Ti0.995Cu0.005O2 ($E_g$ = 3.17 eV) is a wide-gap material.

The valence and conduction bands of ytterbium ferrite (YbFeO₃) are separated by 2.1 eV.

The conduction band of MnO₂ (β) lies 0.26 eV above its valence band.

Barium molybdate (BaMoO₄) is a wide-gap material. Its forbidden gap is 4.43 eV.